PuPt₂In₇ is a metal (Eg = 0 eV). AgGa0.5In0.5Se2 possesses a gap of around 1.4 eV. Li₃InP₂ has a gap of about 1.99 eV. EuAuIn is a metallic conductor, and has no gap. The valence and conduction bands of InN are separated by 0.7 eV. Another example is CaIn₂S₄, with a gap of 1.98 eV. What is the gap of CuIn2Se3.5? It is approximately 1.22 eV. Another example is In₄Se₃, with a gap of 0.65 eV. In₂Ge₂O₇ has a 4.43 eV gap. For Al0.66In1.34Se3, the gap is around 2.2 eV.